| Material | Gap (eV) |
|---|---|
| Li₃GaN₂ | 4.15 |
| V₃Ga | 0 |
| GaS | 2.5 |
| Zn0.51Ga0.49N0.49O0.51 | 2.65 |
| Ga0.999Eu0.001N | 3.39 |
| GaSb | 0.7 |